[experimental] Cd0.9Mn0.1Te (F-43m): temperature coefficient of the band gap: value = -4.86 1e-4 eV/K